Laboratory data

Experiments find that C (P63/mmc, polycrystal) has a Vickers hardness of 114 GPa.

Experiment gives Nb2.8SiNi2O0.44 (Fd-3m, load 29.4 N) a Vickers hardness of 13 GPa.

Experiments find that Ag2Se0.6S0.4 (P21/c, load 2.94 N) has a Vickers hardness of 0.33 GPa.

Experiments find that CeMn2Si2 (I4/mmm, (001) face, load 0.49 N) has a Vickers hardness of 5.8 GPa.